Values from experiment

Fe3C9S2O9 (P-1) by measurement -> unit cell 16.4 Å³ per atom
ZrSbRh (F-43m) by measurement -> unit cell a = 6.26 Å
Bi2ErO4Cu2Se2 (I4/mmm, powder, 295 K) by measurement -> unit cell a = 3.86 Å, c = 24.44 Å
Zr0.969Hf0.031B2 (P6/mmm, 99.5% dense) by measurement -> unit cell a = 3.17 Å, c = 3.53 Å
BaTl4 (C2/m, 293 K) by measurement -> unit cell 31.0 Å³ per atom
C21H22N2S (P-1, 293 K) by measurement -> unit cell 10.3 Å³ per atom
GeP2H18C6F4 (P21/c, 100 K) by measurement -> unit cell 9.7 Å³ per atom
YbPd2Sn (Fm-3m, powder) by measurement -> unit cell a = 6.66 Å
Ca (Fm-3m, 299 K) by measurement -> unit cell a = 5.59 Å, 43.6 Å³ per atom
RbAgF3 (I4/mcm) by measurement -> unit cell a = 6.33 Å, c = 8.44 Å, 16.9 Å³ per atom
Li3PO4 (Pmn21) by measurement -> unit cell a = 6.12 Å, b = 5.23 Å, c = 4.85 Å
ZnCu3(OH)6Cl2 (R-3m, powder, rhombohedral herbertsmithite, hexagonal setting) by measurement -> unit cell a = 6.83 Å, c = 14.05 Å